LaNiAsO has a band gap of 0 eV. It is a metal.

IrLaSi2 is a metallic conductor, and has no band gap.

Take the band gap of CsLaGeS4 to be 3.6 eV.

La2SnSe5 has a 1.65 eV band gap.

LaH2 has no band gap: it is a metal.

LaFe4As12 has a band gap of 0 eV. It is a metal.

LaSi is a metal (Eg = 0 eV).

LaTe is metallic, so its band gap is 0 eV.

LaOBr has a band gap of 5.35 eV.

What is the band gap of LaS0.108Se0.892F? It is about 2.23 eV.